For Nb₂P₅, the band gap is zero.

The band gap of AsP (0.23 eV) is narrower than that of Ag₆Ge₁₀P₁₂ (0.76 eV).

With a band gap of 8.0 eV, Li₃PO₄ is an insulator.

What is the band gap of ZrRuP? It has none, as it is a metal.

The accepted value for the band gap of Tl₃PS₄ is approximately 2.2 eV.

For Ca₂Cu₆P₅, the band gap is zero.

Mg₃P₂ has a 1.6 eV band gap.

What is the band gap of MnPSe₃? It is around 2.27 eV.

ThP is a metal, with no band gap.